When Sr2CoGe2O7 (P-421m, in the basal plane, 1.4 K) is measured, the saturation moment per atom is 0.285 μB.